Some typical values of the forbidden gap are 8.0 eV for cadmium difluoride (CdF2), 3.44 eV for cadmium thiogallate (CdGa2S4), 2.4 eV for CdTm2S4, 1.72 eV for MnCd4Te5, 2.56 eV for Ag2CdSiS4 and 2.5 eV for Zn0.07Cd0.93S.